For HgBr2, Eg = 3.6 eV. PbBr2 has a band gap of around 4.23 eV. The band gap in PbBiO2Br amounts to about 2.47 eV. The band gap of CsSnCl0.3Br2.7 (1.87 eV) is narrower than that of ScBr3 (3.5 eV). Cs3Bi1.2Sb0.8Br9 is a semiconductor. Its band gap is 2.47 eV.